Tl₂TeI₆ exhibits a gap of approximately 1.47 eV.

The gap in LaI₃ amounts to about 3.3 eV.